Experimental results

By experiment, one obtains for YCo9Si4 (I4/mcm, 295 K) a unit cell of c = 11.487 Å.

Measurements on Mg2OsS6 (Fm-3m) yield a unit cell of a = 7.036 Å, 9.68 Å³ per atom.

Measurements on Co1.2Fe2.8N (Pm-3m, film, 25 nm, in the basal plane) yield a unit cell of a = 3.775 Å.

By experiment, one obtains for Cu2H6Pb5CS3O21 (Pmn21) a unit cell of a = 20.085 Å, b = 7.141 Å, c = 6.563 Å, 12.39 Å³ per atom.